Zr₅Sn₃ has a band gap of 0 eV. It is a metal.

La₃Sn₅ is metallic, so its band gap is 0 eV.